Experimental results

Pb0.75Sn0.25Se (Fm-3m, 4.2 K) by measurement -> hole mass 0.024 m_e
P (Cmce, orthorhombic black phosphorus, along c) by measurement -> hole mass -0.076 m_e
ZnAs2 (P21/c) by measurement -> hole mass 0.89 m_e